Ta₃Al is a metal, with no energy gap.

The energy gap of LiNb0.55Ta0.45O3 is 3.97 eV.